| Compound | Eg (eV) |
|---|---|
| YbAgGe | 0 |
| Cu0.75Ag0.2InTe2 | 0.93 |